How wide is the band gap in triniobium octachloride? It's approximately 1.12 eV.

Cs2SnCl5.11Br0.89's band gap is 4.42 eV.

The band gap in CuAlBr₃Cl amounts to about 4.39 eV.

Cuprous tetrachloroaluminate exhibits a band gap of around 4.39 eV.

For CsPbBr2.7Cl0.3, the band gap is 2.36 eV.

How wide is the band gap in Cs₄CuSb₂Cl₁₂? It's approximately 1.0 eV.

The band gap of iron oxychloride (FeOCl) is around 1.9 eV.

For Cs2SnCl2.57Br3.43, $E_g$ = 3.51 eV.

Lithium chloride (LiCl) is known to have a band gap of 9.4 eV.

The valence and conduction bands of Ca₃Cu₂O₄Cl₂ are separated by about 1.4 eV.